The valence and conduction bands of cesium fluoride are separated by about 9.9 eV. For BaSF, the energy gap is about 2.7 eV. With an energy gap of 5.56 eV, BaZnBO₃F is an insulator. Take the energy gap of potassium fluoride (KF) to be around 10.8 eV. Potassium fluorosilicate exhibits an energy gap of 9.6 eV. It takes about 2.11 eV to lift an electron across the energy gap of EuAgSeF. $E_g$(NH₄Be₂BO₃F₂) = 8.12 eV. The energy gap of rubidium fluoride is approximately 10.3 eV. Another example is nickel difluoride, with an energy gap of 9.0 eV. Lanthanum fluoride is characterized by an energy gap of about 9.7 eV.